SrPt4Ge12 is metallic, so its energy gap is 0 eV.

ScPt2 is a metal ($E_g$ = 0 eV).

Pt2SnU2 is a metal, with no energy gap.

The energy gap of CePt3Si is 0 eV, as it is metallic.

What is the energy gap of PtGe2? It has none, as it is a metal.

The conduction band of PtS2 lies approximately 0.95 eV above its valence band.

For PrNi5, the energy gap is zero.

Lu0.5Pr0.5VO4 possesses an energy gap of approximately 3.21 eV.

PrMo6S8 is metallic, so its energy gap is 0 eV.

PrFe4P12 is a metal, with no energy gap.